For BiPd, the band gap is zero.

Pb₂Pd is a metal (Eg = 0 eV).

The band gap of GePdYb is 0 eV, as it is metallic.

What is the band gap of Cu₃Pd? It has none, as it is a metal.

Pd₃P is a metal (Eg = 0 eV).

Pd₃Sn₂ is a metal, with no band gap.